Take the forbidden gap of hafnium nickel stannide to be 0.49 eV. CuSm3GeS7 is known to have a forbidden gap of 2.29 eV. Samaria is known to have a forbidden gap of 5.0 eV. With a forbidden gap of 4.12 eV, SmInO3 is a wide-gap material. B4Rh4Sm is metallic, so its forbidden gap is 0 eV. SmMo6Se8 is a metal (E_g = 0 eV). SmHfO2N is a semiconductor whose forbidden gap is around 2.85 eV. E_g(Sm2Ti2S2O5) = 2.0 eV. How wide is the forbidden gap in samarium(II) telluride (SmTe)? It's around 0.63 eV. What is the forbidden gap of Sm4Se3O4? It is around 1.9 eV.